Laboratory data

Task: give the experimental result for RbCo2Se2 (I4/mmm, at 2 K, by magnetisation measurements, on a single crystal).
Answer: magnetic order ferromagnetic

Task: give the experimental result for KUO3 (Pm-3m, in a G-type pattern, at low temperature).
Answer: magnetic order antiferromagnetic

Task: give the experimental result for URhIn5 (P4/mmm, tetragonal HoCoGa5-type).
Answer: magnetic order antiferromagnetic

Q: What magnetic order has been measured for Ge2Ni2Tb (I4/mmm, of the Tb moments, at low temperature, for Tb)?
A: antiferromagnetic.